LaMnPO ($E_g$ = 1.0 eV) is a semiconductor.

Lanthanum cobalt phosphide oxide (LaCoPO) is a metallic conductor, and has no bandgap.

Manganese phosphide is a metal, with no bandgap.

The bandgap of Cs2MnP2Se6 (2.19 eV) is narrower than that of BiPO4 (P21/c) (3.85 eV).

C22H18NPCuI is a semiconductor whose bandgap is 2.3 eV.

The bandgap of nickel(II) phosphate (Ni3(PO4)2) is approximately 4.74 eV.

Niobium monophosphide (NbP) has no bandgap: it is a metal.

Cs5P5Se12 is known to have a bandgap of about 2.17 eV.

For Sn3PO4F3, the bandgap is approximately 4.31 eV.